The accepted value for the band gap of magnesium dibromide (MgBr₂) is approximately 8.2 eV. How wide is the band gap in magnesium arsenide? It's approximately 2.6 eV. Na₄MgGe₂Se₆ has a 2.53 eV band gap. Mg₂PN₃ has a band gap of approximately 5.0 eV. The band gap of cesium magnesium trichloride is 8.5 eV. Mg0.457Mn0.543SiN2 is a wide-gap material whose band gap is 3.6 eV.